The forbidden gap is 2.9 eV for Na2ZnSe2, 1.15 eV for zinc germanium arsenide, 3.7 eV for ZnCaOS and 0 eV for ZrCo2Zn20.